Experimental results

composition & method & unit cell \\
\hline
NdCdAsO (P4/nmm) & experiment & a = 4.151 Å \\
PbSe (Fm-3m, 298 K) & experiment & a = 6.121 Å, 28.67 Å³ per atom \\
Ni (Fm-3m, 293 K) & experiment & a = 3.524 Å, 10.94 Å³ per atom \\
TmH2ClO2 (Pnma, 140 K) & experiment & a = 12.563 Å, b = 3.564 Å, c = 6.202 Å, 11.57 Å³ per atom \\
Ba2SmInSe5 (Cmc21, 153 K) & experiment & a = 4.287 Å, b = 18.805 Å, c = 13.25 Å, 29.67 Å³ per atom \\
Mg0.6Fe0.4O (Fm-3m, rocksalt, 290 K) & experiment & a = 4.257 Å \\
MnF2 (P42/mnm) & experiment & c = 3.311 Å \\
Rb2SrP2O7 (C2/c) & experiment & 16.19 Å³ per atom \\
Sn (I41/amd) & experiment & a = 5.832 Å, c = 3.181 Å, 27.05 Å³ per atom \\
H13C6NO3 (P-1, 173 K) & experiment & 8.51 Å³ per atom \\
NdCoAsO (P4/nmm) & experiment & a = 3.982 Å, c = 8.317 Å \\
LuNiGe2 (Immm, 295 K) & experiment & a = 4.092 Å, b = 8.418 Å, c = 15.742 Å \\
Mn0.4Fe0.6B (Pnma) & experiment & a = 5.54 Å, b = 2.97 Å, c = 4.1 Å \\
BaAl2O4 (P6322) & experiment & a = 5.227 Å, c = 8.802 Å, 14.88 Å³ per atom \\
Cs2TiBr6 (Fm-3m) & experiment & a = 10.68 Å \\
Zn2Hg2H2Se2O11 (Pbcm) & experiment & a = 6.197 Å, b = 11.448 Å, c = 13.363 Å, 12.47 Å³ per atom \\
CdS (P63mc, powder, 298 K) & experiment & a = 4.135 Å, c = 6.712 Å \\
Er2FeSi2 (C2/m) & experiment & 18.53 Å³ per atom \\
Ba2LiOsO6 (Fm-3m, powder, 90 K) & experiment & a = 8.083 Å \\
Sc0.88V0.12N0.86O0.13 (Fm-3m, film, in the basal plane) & experiment & a = 4.454 Å \\
Pb5SO8 (P21/c) & experiment & a = 7.297 Å, b = 11.698 Å, c = 11.498 Å \\
H13C5SN3O6 (P-1, 120 K) & experiment & 8.78 Å³ per atom \\
Hg4BiS2Cl5 (P21) & experiment & a = 8.009 Å, b = 10.455 Å, c = 8.751 Å \\
Ca3TaGa3Si2O14 (P321) & experiment & a = 8.107 Å, c = 4.982 Å \\